Table 9. Band gap of some solids
Material	$E_g$ (eV)
CeSF	2.08
Bi7O5F11	4.05
Ba2FeBiS5	1.28
CeFe4P12	0.13
Ba3FeS4Cl	1.65
BiFeWO6	2.35